The valence and conduction bands of barium magnesium tetrafluoride are separated by about 9.5 eV.

What is the band gap of Ba₂ZnTeO₆? It is 3.52 eV.

Another example is BaGdCuSe₃, with a band gap of 1.96 eV.

For barium bismuth titanate (BaBi₄Ti₄O₁₅), the band gap is around 3.3 eV.

BaBiSe₃ is a semiconductor. Its band gap is 0.9 eV.

Take the band gap of Ba₂Sb₂O₂S₃ to be 2.78 eV.